| formula | Ce3+ emission energy [eV], experimental |
|---|---|
| SrHfO3 (Pnma, as the absorption less the Stokes shift) | 3.23 |